Take the band gap of NbS₃ (P21/m) to be around 0.38 eV.

The accepted value for the band gap of BaFe₂S₃ is around 0.16 eV.